| Crystal | Band gap (eV) |
|---|---|
| Cs4PbI6 | 3.38 |
| Cs2AgTlBr6 | 0.95 |
| CsEuBr3 | 2.9 |
| K2CsSb | 1.0 |